Another example is Tl2Hg3S4, with a band gap of approximately 2.05 eV. SnS0.34Se1.66 has a 1.41 eV band gap. For Ru2Zr, the band gap is zero. What is the band gap of NbRuB? It has none, as it is a metal. RuSbTe is a semiconductor. Its band gap is 0.5 eV. Another example is Al2Ru, with a band gap of approximately 0.3 eV. Ru2YZn20 has a band gap of 0 eV. It is a metal. Mo3Ru has a band gap of 0 eV. It is a metal. What is the band gap of B4Ru4Y? It has none, as it is a metal. URu4B4 is a metal, with no band gap.